Reported measurements

In the laboratory, TlHCO2 (Pnna) shows a melting point of 374 K.
According to lab measurements, Cs2O (R-3m) has a melting point of 768 K.
According to lab measurements, YCl3 (C2/m) has a melting point of 994 K.
According to lab measurements, MoPb2O5 (C2/m) has a melting point of 1223 K.